Rh3Y is a metallic conductor, and has no energy gap. What is the energy gap of YPd2B2C? It has none, as it is a metal. The energy gap of YH3 is about 2.45 eV. Consider YTaO4, which has an energy gap of 5.1 eV. Y4Si3S12 (E_g = 2.5 eV) is a semiconductor. YCoC is metallic, so its energy gap is 0 eV. YN is characterized by an energy gap of 1.5 eV. RhY3 has no energy gap: it is a metal. Xe is an insulator whose energy gap is 9.3 eV. CuWO4 is known to have an energy gap of 2.3 eV.